Band gap
- YRuO3: 0.07 eV
- yttrium scandium aluminium garnet (Y3Sc2Al3O12): 6.0 eV
- CoIn8Y2: 0 eV
- YNiBC: 0 eV
- Ru2YZn20: 0 eV
- LaS3Y: 2.0 eV